Experimental results

formula & method & thermal conductivity [W/(m K)] \\
\hline
CrClO (Pmmn, in the basal plane, 300 K) & experiment & 21.6 \\
CrSi2 (P6422, along c, subtracted, 300 K) & experiment & 14.5 \\
CrN (Fm-3m, polycrystal, 285 K) & experiment & 2 \\
RbCaF3 (Pm-3m, 300 K) & experiment & 3.2 \\
ThO2 (Fm-3m, polycrystal, 93.7% dense, 300 K) & experiment & 15.4 \\
MgCO3 (R-3c, polycrystal, 99% dense, 308 K) & experiment & 7.32 \\
FeCr2S4 (Fd-3m, polycrystal, 295 K) & experiment & 2.8 \\
Al0.17Ga0.83N (P63mc, film, 65 nm, 295 K) & experiment & 9.7 \\
EuCd2Sb2 (P-3m1, polycrystal, subtracted, 299 K) & experiment & 1.4 \\
LiF (Fm-3m, 295 K) & experiment & 14.2 \\
Ti1.007S2 (P-3m1, along c, 300 K) & experiment & 0.63 \\
NbAlO4 (C2/m, polycrystal, 90.6% dense, 298 K) & experiment & 2 \\
In0.44Ga0.56N (P63mc, film, 147 nm, 295 K) & experiment & 2.2 \\
BaCu2Te2 (Pnma, polycrystal, subtracted, 324 K) & experiment & 0.61 \\
RbZn4As3 (P4/mmm, polycrystal, 313 K) & experiment & 1.67 \\
OsSb2Te (Im-3, subtracted, 295 K) & experiment & 2.5 \\